CdAg2(PS3)2
Bandgap: 2.49 eV

CdP2
Bandgap: 2.02 eV

CdCr2S4
Bandgap: 1.6 eV

CdTl2Se4
Bandgap: 0.84 eV

Cd3PCl3
Bandgap: 2.7 eV

CaCd2P2
Bandgap: 1.58 eV